The forbidden gap in Yb2S3 amounts to about 2.38 eV. YbB6 is a narrow-gap material whose forbidden gap is about 0.3 eV. YbV2BiO8 is known to have a forbidden gap of about 2.6 eV. YbAgCu4 has a forbidden gap of 0 eV. It is a metal. GePtYb is a metal (E_g = 0 eV). YbAl2 is a metal (E_g = 0 eV). Lu0.5Yb0.5VO4 is a wide-gap material with a forbidden gap of 3.66 eV. LaYbS3's forbidden gap is around 1.6 eV. YbInCu4 has a forbidden gap of 0 eV. It is a metal. What is the forbidden gap of CeYbS3? It is around 1.3 eV.